Experimental results

| compound | optical gap [eV], measured |
|---|---|
| K2ZnS2 (Ibam, powder, diffuse reflectance) | 3.9 |